Cu3AsS4 is characterized by a gap of approximately 1.24 eV. As4S4 is a semiconductor. Its gap is 2.5 eV. What is the gap of PdPAs? It is 0.45 eV. For NaSn2As2, the gap is zero. It takes around 1.7 eV to lift an electron across the gap of ZnSiAs2. What is the gap of Sn4As3? It has none, as it is a metal.